{"formula": "C7H9BrN (P1, 298 K)", "source": "measured", "unit cell": "10.66 Å³ per atom"}
{"formula": "Ba2PdO3 (Immm, powder)", "source": "measured", "unit cell": "a = 3.836 Å, b = 4.08 Å, c = 13.335 Å"}
{"formula": "Ga2PbO4 (Ama2)", "source": "measured", "unit cell": "a = 8.575 Å, b = 9.424 Å, c = 5.22 Å, 15.07 Å³ per atom"}
{"formula": "C4OS5 (Pc, 294 K)", "source": "measured", "unit cell": "a = 3.964 Å, b = 11.021 Å"}
{"formula": "Y5Al3C4 (P4/mbm)", "source": "measured", "unit cell": "a = 10.844 Å, c = 3.523 Å"}
{"formula": "H3C4N3 (Pc, 158 K)", "source": "measured", "unit cell": "10.74 Å³ per atom"}
{"formula": "ThZn2 (P6/mmm)", "source": "measured", "unit cell": "a = 4.497 Å, c = 3.718 Å"}
{"formula": "La2ZrS5 (Pnma, 100 K)", "source": "measured", "unit cell": "a = 11.478 Å, b = 8.201 Å, c = 7.38 Å, 21.71 Å³ per atom"}
{"formula": "CeCu9In2 (P4/mbm, tetragonal YNi9In2-type)", "source": "measured", "unit cell": "a = 8.54 Å, c = 5.02 Å"}
{"formula": "NbSiPd (Pnma, powder)", "source": "measured", "unit cell": "a = 6.43 Å, b = 3.767 Å, c = 7.444 Å"}
{"formula": "AgH5C4N2 (P21/c, 250 K)", "source": "measured", "unit cell": "10.59 Å³ per atom"}
{"formula": "AgH6C3SN2 (P-1, 293 K)", "source": "measured", "unit cell": "11.31 Å³ per atom"}
{"formula": "EuMnBi2 (I4/mmm)", "source": "measured", "unit cell": "a = 4.53 Å, c = 22.43 Å"}
{"formula": "HoB4 (P4/mbm)", "source": "measured", "unit cell": "a = 7.085 Å, c = 4.004 Å"}
{"formula": "BaNi1.834Co0.166As2 (I4/mmm, 250 K)", "source": "measured", "unit cell": "a = 4.126 Å, c = 11.749 Å"}
{"formula": "KC2N3 (Pbcm, powder)", "source": "measured", "unit cell": "a = 8.365 Å"}
{"formula": "YbB12 (Fm-3m, 200 K)", "source": "measured", "unit cell": "a = 7.461 Å, 7.99 Å³ per atom"}
{"formula": "VS4 (C2/c)", "source": "measured", "unit cell": "b = 10.42 Å"}
{"formula": "C2S3I (C2/c, 293 K)", "source": "measured", "unit cell": "23.33 Å³ per atom"}
{"formula": "SrNdFeRuO6 (Pnma, 300 K)", "source": "measured", "unit cell": "b = 7.826 Å"}
{"formula": "C10H9Cl2CuN3 (C2, 293 K)", "source": "measured", "unit cell": "11.39 Å³ per atom"}
{"formula": "RbNb2PSe10 (Pc, 293 K)", "source": "measured", "unit cell": "26.83 Å³ per atom"}
{"formula": "Sr6Mg23 (Fm-3m)", "source": "measured", "unit cell": "a = 14.914 Å, 28.60 Å³ per atom"}
{"formula": "NaFeSe2O8 (C2/m)", "source": "measured", "unit cell": "13.34 Å³ per atom"}
{"formula": "Na0.7Li0.3La0.95Eu0.05MgWO6 (C2/m)", "source": "measured", "unit cell": "a = 7.812 Å, b = 7.819 Å, c = 7.894 Å"}
{"formula": "LiV2O4 (Fd-3m, cubic spinel)", "source": "measured", "unit cell": "a = 8.24 Å"}
{"formula": "CaSiSnO5 (C2/c)", "source": "measured", "unit cell": "a = 6.668 Å"}
{"formula": "EuH12Cl3O6 (P2/c)", "source": "measured", "unit cell": "11.35 Å³ per atom"}
{"formula": "CaH2O2 (P-3m1)", "source": "measured", "unit cell": "a = 3.589 Å, c = 4.911 Å, 10.96 Å³ per atom"}
{"formula": "MnRh (Pm-3m)", "source": "measured", "unit cell": "a = 3.044 Å"}
{"formula": "C6SCl5 (C2/c, 298 K)", "source": "measured", "unit cell": "18.77 Å³ per atom"}
{"formula": "CeNi2Sn2 (I4/mmm)", "source": "measured", "unit cell": "a = 4.436 Å, c = 10.14 Å, 19.95 Å³ per atom"}